Another example is BaZnSnS4, with a band gap of approximately 3.25 eV. Zn4In2S7 is a semiconductor whose band gap is approximately 2.79 eV. RbEr2AsS7 (E_g = 2.42 eV) is a semiconductor. E_g(LiLa3SnS7) = 2.4 eV. RbCuTeS3 (E_g = 1.95 eV) is a semiconductor. It takes about 1.41 eV to lift an electron across the band gap of SnS0.4Se1.6. The valence and conduction bands of Ag0.5In0.5ZnS2 are separated by 1.95 eV. Zn3GaInS6 possesses a band gap of 3.26 eV. Copper manganese tin sulfide is characterized by a band gap of around 1.59 eV. Sn2SbS2I3 possesses a band gap of approximately 1.5 eV.